| Material | Bandgap (eV) |
|---|---|
| ZnGa2GeN4 | 3.02 |
| Cu0.665Ga0.635Ge0.36S2 | 2.28 |
| Er3GaS6 | 3.08 |
| InGaS3 | 2.73 |